| Compound | Bandgap (eV) |
|---|---|
| CsHgSbSe3 | 1.65 |
| SrHgGeSe4 | 2.42 |
| Hg2Cl2 | 3.5 |
| Tl2SnHgSe4 | 1.26 |
| Hg0.316Cd0.684Se | 1.03 |
| Hg3Te2I2 | 1.93 |